The gap is 6.4 eV for Gd3Sc2Ga3O12, 4.93 eV for gadolinium orthoniobate, 0.85 eV for gadolinium sesquichloride (Gd2Cl3) and 5.7 eV for GGG (Gd3Ga5O12).